Sm4GaSbS9's bandgap is about 2.23 eV.

What is the bandgap of PdSbTe? It has none, as it is a metal.

Ga0.917In0.083As0.079Sb0.921 possesses a bandgap of about 0.62 eV.

The accepted value for the bandgap of TiIrSb is about 2.4 eV.

Consider Ca6As1.01Sb0.99N2, which has a bandgap of 1.5 eV.

Antimony selenobromide (SbSeBr)'s bandgap is about 1.84 eV.